Some typical values of the forbidden gap are 0 eV for PuC, 0 eV for Pu2C3, 0 eV for PuPd3, 0 eV for PuAl2, 0.65 eV for Pu2TeO2 and 0 eV for Pu.